| Compound | $E_g$ (eV) |
|---|---|
| RuS2 | 1.3 |
| RuS1.92 | 1.29 |
| Sr(RuO3)2 | 0.4 |
| URuGa | 0 |
| CeRuSi3 | 0 |
| YRu2B2C | 0 |
| RuSe2 | 0.9 |
| RuSb2 | 0.3 |
| LaRuSi3 | 0 |
| Ru2Zr | 0 |